Forbidden gap
- SrPd₃O₄: 0.22 eV
- FeNbO₄: 2.05 eV
- Lu0.5Ho0.5VO4: 3.68 eV
- NH₄Be₂BO₃F₂: 8.12 eV
- NaYbO₂: 4.5 eV
- LuVO₄: 3.8 eV